Li2RuO3 has a 0.11 eV band gap. Another example is LiVCuO4, with a band gap of 2.15 eV. LiIO3's band gap is 4.37 eV. The valence and conduction bands of H4Pb3C4Br4O4 are separated by about 3.71 eV.